Some typical values of the band gap are 0 eV for Pd₂ZrAl, 0 eV for AlOs, 0 eV for CePdAl₃, 8.1 eV for aluminum phosphate (AlPO₄), 6.5 eV for yttrium aluminum garnet and 5.0 eV for Si₂Al₄O₄N₄.